[lab-measured] Mn3Ga (I4/mmm, 5 K): Net moment, averaged per atom, of Mn2.7Ga (0.3 Mn missing per formula unit, read by the authors as vacancies mainly on the 2b site) at 5 K in 5 T, not fully saturated; up from 0.26 in Mn3Ga: value = 0.29 muB per atom